Some typical values of the gap are 0 eV for ErMo6S8, 0 eV for ErMo6Se8, 0 eV for Er2Al3Si2 and 3.68 eV for Lu0.5Er0.5VO4.